Table 6. Band-gap energy of some solids
Material	E_g (eV)
Ba3LaNb3O12	4.07
NbB2	0
SmNbO4	4.95
Nb3Sb	0
LiNb0.3Ta0.7O3	4.09
LiNb0.55Ta0.45O3	3.97